{"formula": "Ti2Fe3Si (P63/mmc)", "source": "measured", "formation enthalpy [kJ/mol]": -335.4}
{"formula": "ErSb (Fm-3m)", "source": "measured", "formation enthalpy [kJ/mol]": -226.7}
{"formula": "InP (F-43m, give or take 0.023, from red phosphorus, at 298 K, by solution calorimetry in liquid tin)", "source": "measured", "formation enthalpy [kJ/mol]": -70.2}
{"formula": "KSb (P21/c, 298 K)", "source": "measured", "formation enthalpy [kJ/mol]": -83}